## As4U3 (I-43d, with each moment tilted slightly from it)
Measured results
direction of the moments: along [111]

## DyCo2Si2 (I4/mmm, of the Dy moments, for Dy)
Measured results
direction of the moments: along c

## As2EuRu2 (I4/mmm, of the Eu moments, by Mössbauer spectroscopy, for Eu)
Measured results
direction of the moments: along c

## LiFeP2O7 (P21, by neutron scattering, on a powder)
Measured results
direction of the moments: mainly along the 4.8 Å axis

## EuRh2Si2 (I4/mmm, of the Eu moments, at 2 K, from magnetisation curves, on a single crystal, for Eu)
Measured results
direction of the moments: in the basal plane

## CoBr2 (P-3m1)
Measured results
direction of the moments: in the basal plane

## MnO (Fm-3m, within the ferromagnetic (111) planes)
Measured results
direction of the moments: along [11-2]

## TiFe2 (P63/mmc)
Measured results
direction of the moments: along c

## HoNi2P2 (I4/mmm, of the Ho moments, by neutron diffraction, on a powder, for Ho)
Measured results
direction of the moments: along c

## EuCuP (P63/mmc, of the Eu moments, at 2 K, by magnetisation measurements, on a single crystal, for Eu)
Measured results
direction of the moments: along c

## FeO (Fm-3m, at 80 K, by neutron diffraction)
Measured results
direction of the moments: along c (the cubic [111])

## HoRh4B4 (P42/nmc, at 1.7 K, by neutron diffraction, on a powder)
Measured results
direction of the moments: along c